[experimental] KU2Se6 (Immm, 153 K): unit cell = a = 4.059 Å, b = 5.558 Å, c = 21.683 Å, 27.17 Å³ per atom
[experimental] PrMn2O5 (Pbam): unit cell = a = 7.552 Å, b = 8.645 Å, c = 5.708 Å, 11.64 Å³ per atom
[experimental] C5H4Br2OS2 (C2/c, 100 K): unit cell = a = 14.903 Å, b = 7.88 Å, c = 7.401 Å
[experimental] Co(ReO4)2 (P-3m1, 295 K): unit cell = a = 5.731 Å
[experimental] HoPo (Fm-3m): unit cell = a = 6.2 Å
[experimental] ZrSnS3 (Pnma, 295 K): unit cell = a = 9.188 Å, b = 3.717 Å, c = 13.839 Å, 23.63 Å³ per atom
[experimental] EuCl2 (Pnma, powder): unit cell = c = 8.957 Å
[experimental] As3Rh (Im-3): unit cell = a = 8.451 Å, 18.86 Å³ per atom
[experimental] C2H3PO3 (P-1, 120 K): unit cell = 10.34 Å³ per atom
[experimental] LaBMoO6 (P21/c, 173 K): unit cell = 12.84 Å³ per atom
[experimental] Tm2Mn2O7 (Fd-3m, powder, 30 K): unit cell = a = 9.85 Å
[experimental] C2HCl5 (P21/c, 230 K): unit cell = b = 11.582 Å
[experimental] LiFePHO5 (P-1): unit cell = 9.72 Å³ per atom
[experimental] LiIn (Fd-3m): unit cell = a = 6.786 Å
[experimental] ZrFeSi (Pnma, powder): unit cell = c = 7.191 Å
[experimental] YbRh2Pb (I4/mmm, powder, tetragonally distorted Heusler, 300 K): unit cell = a = 4.524 Å, c = 6.986 Å